Experiments find that LiMnO2 (I41/amd) has a unit cell of a = 5.65 Å, c = 9.242 Å, 9.22 Å³ per atom.
Experiments find that NbSi2 (P6222) has a unit cell of a = 4.805 Å, c = 6.603 Å.
Experiment gives Ti0.88Hf0.12Ni1.06Sn (F-43m, half-Heusler cubic) a unit cell of a = 5.955 Å.
Experiment gives PdSeO4 (C2/c) a unit cell of a = 8.171 Å, b = 5.286 Å, c = 8.115 Å.
Experiment gives CsNa2BO3 (Pmmn) a unit cell of a = 5.797 Å.
Experiments find that YBaCo4O7 (P63mc, powder, hexagonal, kagome and triangular CoO4 layers) has a unit cell of a = 6.298 Å, c = 10.247 Å.
Experiments find that Fe1.08Te0.77Se0.23 (P4/nmm) has a unit cell of a = 3.81 Å, c = 6.172 Å.
Experiment gives GePb2S4 (P21/c) a unit cell of 25.22 Å³ per atom.
Experiment gives Ti2AlC0.5N0.5 (P63/mmc) a unit cell of a = 3.025 Å, c = 13.605 Å.
Experiments find that NaGaSe2 (C2/c, powder) has a unit cell of a = 10.721 Å, b = 10.769 Å, c = 14.081 Å.
Experiments find that PbCO3 (Pnma) has a unit cell of a = 6.147 Å, b = 5.183 Å, c = 8.499 Å, 13.54 Å³ per atom.
Experiments find that NdRhIn2 (Cmcm, polycrystal) has a unit cell of c = 7.893 Å.
Experiment gives Te0.995Se0.005 (P3121, nanostructure) a unit cell of c = 5.895 Å.
Experiment gives RbCdN3O6 (Pm-3) a unit cell of a = 5.375 Å, 14.12 Å³ per atom.
Experiment gives C14H18CoN2O5 (P1, 160 K) a unit cell of 11.27 Å³ per atom.
Experiment gives Bi4Te3.168S2.832 (R-3m, 293 K) a unit cell of a = 4.196 Å.
Experiments find that Na2NiCoF7 (Imma, powder) has a unit cell of a = 7.2 Å, b = 10.24 Å, c = 7.4 Å.
Experiments find that CdBiS2Cl (Pnma, 293 K) has a unit cell of a = 9.541 Å, b = 3.97 Å, c = 12.545 Å, 23.76 Å³ per atom.
Experiment gives Mg3P2H44O30 (P-1) a unit cell of 8.46 Å³ per atom.
Experiment gives Nd0.7Ho0.3 (R-3m, 9-layer polytype) a unit cell of a = 3.642 Å.
Experiments find that Cs2CoSiO4 (Cmc21) has a unit cell of a = 5.825 Å, b = 12.433 Å, c = 8.157 Å, 18.46 Å³ per atom.
Experiment gives C13H6N2S (P-1, 279 K) a unit cell of 11.65 Å³ per atom.
Experiment gives Ba2MnP4H6O16 (P21/c, 173 K) a unit cell of 11.32 Å³ per atom.
Experiment gives FeNiPt6 (Pm-3m) a unit cell of a = 3.839 Å.
Experiment gives CoSb3 (Im-3) a unit cell of a = 9.118 Å, 23.69 Å³ per atom.
Experiments find that Zn3TeO6 (C2/c, 293 K) has a unit cell of 11.32 Å³ per atom.
Experiments find that Y2Te3MoO12 (Pnma, 298 K) has a unit cell of a = 17.457 Å, b = 11.097 Å, c = 5.184 Å, 13.95 Å³ per atom.
Experiments find that SnPt3 (Pm-3m) has a unit cell of a = 4 Å, 16.00 Å³ per atom.
Experiment gives Ti (Im-3m, 298 K) a unit cell of a = 3.282 Å, 17.68 Å³ per atom.
Experiment gives C10H5FNO (P-1, 300 K) a unit cell of 10.04 Å³ per atom.
Experiment gives BaAlSi (P6/mmm) a unit cell of a = 4.297 Å.
Experiment gives CaP2H12C6O14 (P-1) a unit cell of 10.33 Å³ per atom.